Laboratory data

By experiment, one obtains for Li3N (P6/mmm, 298 K) a formation enthalpy of -165 kJ/mol.